For LaS0.813Se0.187F, $E_g$ = 2.53 eV. LaSi is metallic, so its band gap is 0 eV. LaOMnAs is characterized by a band gap of 1.07 eV. GaLa3 has a band gap of 0 eV. It is a metal. The conduction band of La3Se4Cl lies about 1.75 eV above its valence band. LaMg2 has no band gap: it is a metal. LaRh3B is a metal, with no band gap. LaRh3 is a metal ($E_g$ = 0 eV). The band gap in La3Ge2S8I amounts to around 3.1 eV. LaFe4Sb12 has a band gap of 0 eV. It is a metal.